The bandgap is 3.21 eV for Ti0.995V0.005O2, 2.9 eV for Mg2YVO6, 3.1 eV for CsVO3, 3.0 eV for Lu0.5Tb0.5VO4, 0 eV for VC0.5, 2.67 eV for Ca2V2O7, 3.85 eV for Mg3(VO4)2, 1.17 eV for Cu3O4V, 2.7 eV for Bi0.5Y0.5VO4 and 4.24 eV for ScV0.1P0.9O4.